AuPb3
Band gap: 0 eV

PbTa2V2O11
Band gap: 2.24 eV

Pb0.6Ge0.4Se
Band gap: 0.4 eV

PbSe0.5Te0.5
Band gap: 0.3 eV

Pb3.0SBr1.2I2.8
Band gap: 2.26 eV

Pb3Yb
Band gap: 0 eV

lead selenide (PbSe)
Band gap: 0.27 eV

Pb0.975Na0.025Se0.5S0.25Te0.25
Band gap: 0.28 eV

Pb2V2Se2O11
Band gap: 2.39 eV

CuPbAsS3
Band gap: 1.33 eV